| Material | Eg (eV) |
|---|---|
| CsNi2Se2 | 0 |
| HoMo6Se8 | 0 |
| HfS0.51Se1.49 | 1.35 |
| Tl2Ge2Se5 | 2.0 |
| Hg0.316Cd0.684Se | 1.03 |
| Cu3YSe3 | 0.88 |